LaSi2 has a band gap of 0 eV. It is a metal. LaGaO3 has a 4.4 eV band gap. LaIr5 is metallic, so its band gap is 0 eV. For LaNi9Si4, the band gap is zero. LaPdSi3 is metallic, so its band gap is 0 eV. With a band gap of 5.35 eV, LaOBr is an insulator.